Some typical values of the gap are 0.16 eV for Pb0.93Sn0.07Te, 1.64 eV for Pb2As2S5, 1.7 eV for PbO2 and 3.9 eV for Pb2WO5 (C2/m).